| Compound | $E_g$ (eV) |
|---|---|
| Rh3Si5Y2 | 0 |
| Ir4Si10Y5 | 0 |
| Pb3Y | 0 |
| BiYWO6 | 2.71 |
| YMn2O5 | 1.21 |
| Pd2YSn | 0 |
| YNi4B | 0 |
| YOs4P12 | 0 |
| Y2Ir2O7 | 0.4 |
| Y4GaSbS9 | 2.06 |